Experimental results

H8C3SN6O4 (C2/c, 293 K) by measurement -> unit cell 8.96 Å³ per atom
H16PtC6I2N2 (C2/c, 100 K) by measurement -> unit cell 10.77 Å³ per atom